Laboratory data

## CeFe2Al10 (Cmcm, towards 0 K, from the heat capacity, on a polycrystal)
Lab-measured results
Sommerfeld coefficient: 14 mJ/(mol K²)

## YbNi4P2 (P42/mnm, roughly, well below the Curie temperature, from the heat capacity, on a polycrystal)
Lab-measured results
Sommerfeld coefficient: 2000 mJ/(mol K²)

## La2C3 (I-43d, with about 2% of the carbon missing, below 15 K, from the heat capacity, on a polycrystal)
Lab-measured results
Sommerfeld coefficient: 10.6 mJ/(mol K²)

## CaPd2As2 (I4/mmm, from 0.45 to 4.5 K, from the normal-state heat capacity, on a single crystal)
Lab-measured results
Sommerfeld coefficient: 6.52 mJ/(mol K²)

## CeTiGe (P4/nmm, roughly, below 10 K, from the specific heat)
Lab-measured results
Sommerfeld coefficient: 300 mJ/(mol K²)

## YIr2Si2 (P4/nmm, from the heat capacity, on a polycrystal)
Lab-measured results
Sommerfeld coefficient: 8 mJ/(mol K²)

## RuB2 (Pmmn, from 0.085 to 3 K, from the heat capacity, on a polycrystal)
Lab-measured results
Sommerfeld coefficient: 1.65 mJ/(mol K²)

## YbPd2Si2 (I4/mmm, from the heat capacity)
Lab-measured results
Sommerfeld coefficient: 203 mJ/(mol K²)